Table 5. Band-gap energy of some solids
Material	$E_g$ (eV)
GeSe2	2.5
GeNb2	0
GeP	0.9
Mn0.55Zn0.45GeN2	2.6
Cu2.03Zn1.04Ge0.66Si0.31Se4	1.47
UPt4Ge12	0
Cu2GeS3	1.59
RbGeBr3	2.74
BaHgGeSe4	2.49
Cu2CdGeS2.4Se1.6	1.75